It takes approximately 0.4 eV to lift an electron across the gap of Pb0.6Ge0.4Se.

It takes 1.6 eV to lift an electron across the gap of Pb₉As₄S₁₅.

PbFe₂Te₄ is a semiconductor. Its gap is approximately 0.55 eV.

The gap of CsPbBr1.5Cl1.5 is around 2.72 eV.

PbSeO₄ is a wide-gap material with a gap of approximately 4.3 eV.

Pb₂V₂Se₂O₁₁ is a semiconductor. Its gap is 2.39 eV.

The accepted value for the gap of PbGd₂Te₄ is around 0.46 eV.

The accepted value for the gap of CsPbBr1.8Cl1.2 is approximately 2.53 eV.

The valence and conduction bands of Pb₃Se₂Br₂ are separated by 1.48 eV.

For KPb₂C₂O₆F, the gap is 3.9 eV.